Table 2. Band-gap energy of some solids
Material	E_g (eV)
Ce3Br(SiS4)2	2.82
CeFe9Si4	0